Consider BaZnSnS4, which has a bandgap of about 3.25 eV.

Ba3GeS5 is known to have a bandgap of 3.0 eV.

Ba3SnSb2Se8 is a semiconductor with a bandgap of approximately 0.97 eV.

It takes 0.35 eV to lift an electron across the bandgap of BaGa2Sb2.

With a bandgap of about 2.41 eV, Ba3ScInO5Cu2S2 is a semiconductor.

The valence and conduction bands of BaCeCuS3 are separated by 1.8 eV.

BaPt2Sb2 is a metal (Eg = 0 eV).

The conduction band of BaIrO3 lies about 0.15 eV above its valence band.

The bandgap of Ba3Ge2O4Te3 is 2.08 eV.

Ba2As2S5 (Eg = 2.02 eV) is a semiconductor.